Sr4Ta2O9 exhibits a band gap of 4.81 eV.

CaTa4O11 is a wide-gap material. Its band gap is 4.4 eV.

Another example is BaTa2V2O11, with a band gap of approximately 2.36 eV.

Yttrium tantalate has a band gap of about 5.1 eV.